Cs2NaLu0.995Ce0.005Br6 ($E_g$ = 6.46 eV) is an insulator.

The band gap of Na3In2P3 is 1.27 eV.

Hg2Na is metallic, so its band gap is 0 eV.

Disodium molybdate exhibits a band gap of 4.57 eV.